Table 9. Band gap of some solids
Material	E_g (eV)
CuAlBrCl3	4.39
BiSCl	1.89
Sr2ZnO2Cl2	3.66
Cs3Sb0.26Bi1.74Cl9	2.95
KPb2Cl5	4.79
SrCl2	7.5
Cs2KBiCl6	3.35
CoSb3	0.23
CoSb2	0.17
Co2Ge	0